Some typical values of the bandgap are 1.32 eV for AgGaTe2, 3.8 eV for TeO2, 0 eV for ThGa2, 0 eV for Th, 0 eV for ThNi5 and 0 eV for ThPt2B2C.